Values from experiment

| formula | unit cell, measured |
|---|---|
| CaZnSi3O8 (P-1, 293 K) | 13.0 Å³ per atom |
| Fe2CoO4 (Fd-3m) | a = 8.38 Å |
| Pb0.85Ba0.15TiO3 (P4mm) | c = 4.13 Å |
| CaNiGeH (P4/nmm, powder) | a = 4 Å, c = 7.76 Å |
| Ba2Mn3P2O2 (I4/mmm) | a = 4.2 Å |
| CsMnInTe3 (C2/c, 293 K) | 38.6 Å³ per atom |
| Gd5Pt2In4 (Pbam, polycrystal, 295 K) | a = 18.2 Å, b = 8.05 Å, c = 3.68 Å |
| KNa2 (P63/mmc) | a = 7.49 Å, c = 12.29 Å |
| P4S3 (Pnma) | a = 10.46 Å, b = 9.55 Å, c = 13.62 Å, 24.3 Å³ per atom |
| TeAuI (P21/c) | 32.4 Å³ per atom |
| Ni3Sn2S2 (R-3m, powder, shandite, rhombohedral, hexagonal setting, 293 K) | a = 5.47 Å, c = 13.19 Å |
| La23Ni7Mg4 (P63mc) | a = 10.12 Å, c = 22.89 Å |
| Se (P3121, trigonal chain structure) | a = 4.37 Å, c = 4.96 Å |
| C16H28N2O2Zn (C2, 110 K) | 8.8 Å³ per atom |
| Sm1.5Gd1.5S4 (I-43d, 295 K) | a = 8.51 Å |
| Pr3WO6Cl3 (P63/m) | a = 9.28 Å, c = 5.36 Å |
| RhF4 (Fdd2, powder) | b = 9.05 Å |
| Na5CoO4 (Pbca) | a = 5.99 Å, b = 18.05 Å, c = 10.36 Å, 14.0 Å³ per atom |
| CoPt (P4/mmm) | a = 2.69 Å, c = 3.68 Å, 13.3 Å³ per atom |
| Ba3Ga2Ge4O14 (P321) | a = 8.37 Å, c = 5.44 Å, 14.3 Å³ per atom |
| H6C4S2N4O3 (P21/c, 100 K) | 10.6 Å³ per atom |
| EuB4O7 (Pmn21) | a = 10.73 Å, b = 4.43 Å, c = 4.24 Å, 8.4 Å³ per atom |
| Cs2CdBr4 (Pnma) | a = 10.23 Å, b = 7.95 Å, c = 13.98 Å, 40.6 Å³ per atom |
| Eu2Pt2Ga (C2/c, powder) | c = 7.97 Å |
| ErAgSe2 (P212121) | a = 4.17 Å, b = 6.87 Å, c = 13.79 Å, 24.7 Å³ per atom |
| YbRh1.94Co0.06Si2 (I4/mmm) | a = 4.01 Å, c = 9.86 Å |
| LiHCO2 (C2/c, 300 K) | 12.0 Å³ per atom |
| C3H7ON2 (C2/c, 297 K) | 8.2 Å³ per atom |
| TbCdF6 (P42/m, 293 K) | a = 5.19 Å, c = 7.69 Å, 12.9 Å³ per atom |
| AgPdI3O9 (P-1, 173 K) | 15.6 Å³ per atom |
| Na2C2 (I41/acd, powder, 10 K) | a = 6.75 Å, c = 12.64 Å |
| LiGaSi2O6 (P21/c, 150 K) | 10.0 Å³ per atom |